| Crystal | E_g (eV) |
|---|---|
| Mg2YVO6 | 2.9 |
| TlV6S8 | 0 |
| Ca5Mg4(VO4)6 | 2.59 |
| V3Ge2 | 0 |
| LiVCuO4 | 2.15 |
| V3Sn | 0 |
| YVSe2O8 | 2.7 |
| V3In | 0 |
| zirconium vanadate | 2.05 |
| lithium orthovanadate | 3.87 |